Some typical values of the energy gap are 0 eV for P3Pd7 and 0 eV for tungsten diphosphide.